{"formula": "LiZnN (F-43m, at an unstated temperature)", "source": "measured", "band gap [eV]": 1.9}
{"formula": "MnSe (P63mc, nanostructure, optical gap)", "source": "measured", "band gap [eV]": 3.5}
{"formula": "ZnSe (F-43m, film)", "source": "measured", "band gap [eV]": 2.8}
{"formula": "SnS2 (P-3m1, nanostructure, diffuse reflectance)", "source": "measured", "band gap [eV]": 2.2}
{"formula": "SrNb2V2O11 (Cm, powder, UV-vis diffuse reflectance)", "source": "measured", "band gap [eV]": 2.0}
{"formula": "Cu2ZnSiSe4 (Pmn21, roughly, a direct gap, at room temperature, by electrolyte electroreflectance, on a single crystal)", "source": "measured", "band gap [eV]": 2.4}
{"formula": "ZnS0.4Se0.6 (F-43m, optical transmittance)", "source": "measured", "band gap [eV]": 2.8}
{"formula": "Bi4O5I2 (P21, powder, noncentrosymmetric monoclinic, UV-vis diffuse reflectance)", "source": "measured", "band gap [eV]": 2.4}
{"formula": "CeO2 (Fm-3m, nanostructure, cubic fluorite, UV-Vis diffuse reflectance)", "source": "measured", "band gap [eV]": 3.0}
{"formula": "Al0.4Ga0.6N (P63mc, wurtzite, optical transmission, 295 K)", "source": "measured", "band gap [eV]": 4.2}
{"formula": "Bi1.9Te0.1LuO4.05Cl (P4/mmm, doped, tetragonal Sillen phase, UV-vis diffuse reflectance)", "source": "measured", "band gap [eV]": 2.6}
{"formula": "Ba3Sc2Cu2Se2O5 (I4/mmm, powder, diffuse reflectance)", "source": "measured", "band gap [eV]": 3.1}
{"formula": "GaAs0.827Bi0.173 (F-43m, film, optical absorption edge, 300 K)", "source": "measured", "band gap [eV]": 0.6}
{"formula": "GaAs0.996N0.004 (F-43m, zincblende, modulated photoreflectance, 300 K)", "source": "measured", "band gap [eV]": 1.3}
{"formula": "ZnGeN2 (Pna21, powder, diffuse reflectance at room temperature)", "source": "measured", "band gap [eV]": 3.2}
{"formula": "ErNi0.96Sb (F-43m, 88% dense, thermal gap from a two-channel fit of resistivity)", "source": "measured", "band gap [eV]": 0.1}
{"formula": "Zn0.73Mg0.27O (P63mc)", "source": "measured", "band gap [eV]": 3.8}
{"formula": "BaTaO2N (Pm-3m, powder, UV-vis diffuse reflectance)", "source": "measured", "band gap [eV]": 1.9}
{"formula": "SrSnO3 (Pnma, nanostructure, diffuse reflectance)", "source": "measured", "band gap [eV]": 4.2}
{"formula": "YSeBO2 (Cmc21, optical (diffuse reflectance))", "source": "measured", "band gap [eV]": 3.5}
{"formula": "Ba(CuSe)2 (Pnma, powder, diffuse reflectance, 295 K)", "source": "measured", "band gap [eV]": 1.8}
{"formula": "V2Zn3O8 (Cmce, nanostructure, diffuse reflectance)", "source": "measured", "band gap [eV]": 3.2}
{"formula": "C6H6 (Pbca, upper end of the quoted range of measured gaps)", "source": "measured", "band gap [eV]": 8.0}
{"formula": "BaZr0.9999Bi0.0001O3 (Pm-3m, diffuse reflectance)", "source": "measured", "band gap [eV]": 4.9}
{"formula": "Ga2S3 (Cc, monoclinic, thermoreflectance, 300 K)", "source": "measured", "band gap [eV]": 3.1}
{"formula": "Zn0.924Cd0.076O (P63mc, optical transmission)", "source": "measured", "band gap [eV]": 3.0}
{"formula": "GeS0.46Se0.54 (Pnma, diffuse reflectance)", "source": "measured", "band gap [eV]": 1.4}
{"formula": "BaZrO3 (Pm-3m, powder, diffuse reflectance)", "source": "measured", "band gap [eV]": 5.0}